## Co3Sn2S2 (R-3m, rhombohedral shandite-type, kagome Co layers, for Co, 2 K)
Measured results
ordered moment: 0.32 μB